With an energy gap of 3.2 eV, NbO2F is a wide-gap material. K3Li2Nb5O15 is a wide-gap material whose energy gap is about 3.2 eV. Cu3NbS3.2Se0.8 is known to have an energy gap of 2.43 eV. With an energy gap of 3.0 eV, AgNb0.35Ta0.65O3 is a semiconductor. NbAs is metallic, so its energy gap is 0 eV. FeNb4Se8 is a metallic conductor, and has no energy gap.